BaTiO3 (Amm2, powder, orthorhombic perovskite, 225 K) | experimental | bulk modulus 116 GPa
GaP (F-43m) | experimental | bulk modulus 88.7 GPa
SrF2 (Fm-3m, at 298 K, by ultrasonic pulse superposition, on a single crystal) | experimental | bulk modulus 71.4 GPa
LaNi5 (P6/mmm) | experimental | bulk modulus 126.8 GPa
BiPO4 (P21/c, powder) | experimental | bulk modulus 117 GPa
Ta (Im-3m, bcc) | experimental | bulk modulus 194 GPa
CsF (Fm-3m, 295 K) | experimental | bulk modulus 25 GPa
Mo (Im-3m, polycrystal, 97.3% dense) | experimental | bulk modulus 259 GPa
Ag (Fm-3m, 300 K) | experimental | bulk modulus 103.8 GPa
Ni2Mo3N (P4132, powder) | experimental | bulk modulus 330 GPa
SnCl2 (Pnma, powder) | experimental | bulk modulus 31 GPa
Lu2O3 (Ia-3, powder) | experimental | bulk modulus 144 GPa